ZnCr₂Se₄ is a semiconductor whose band gap is 1.28 eV. AgPbBiSe₃ is a narrow-gap material whose band gap is 0.48 eV. Another example is Cu2GeS1.2Se1.8, with a band gap of around 1.26 eV. Ga0.85In0.15Se is a semiconductor whose band gap is about 1.89 eV.